CeNi₂Ge₂ is metallic, so its bandgap is 0 eV. What is the bandgap of CePtSi₃? It has none, as it is a metal. CeAlPd is a metal, with no bandgap. For CeRhAl₄Si₂, the bandgap is zero. CeRhIn₅ is a metal, with no bandgap. What is the bandgap of CePdIn? It has none, as it is a metal. Ce is metallic, so its bandgap is 0 eV. The bandgap of CeFe₉Si₄ is 0 eV, as it is metallic. It takes 0.08 eV to lift an electron across the bandgap of Ce₃Pt₃Sb₄. CeInCu₂ is a metal (Eg = 0 eV).